LaCoAsO
Band gap: 0 eV

La0.75Y0.25
Band gap: 0 eV

LaNb₃O₉
Band gap: 3.22 eV

LiLa₃SnS₇
Band gap: 2.4 eV

LaMgNi₄
Band gap: 0 eV

La₂Sn₂O₇
Band gap: 4.5 eV

LaF₃
Band gap: 9.7 eV

LaRh₃
Band gap: 0 eV

La₃Ni₄P₄O₂
Band gap: 0 eV

LaFS0.51Se0.49
Band gap: 2.35 eV